Band-gap energy
- K2TeBr6: 2.17 eV
- Pr2TeO2: 2.6 eV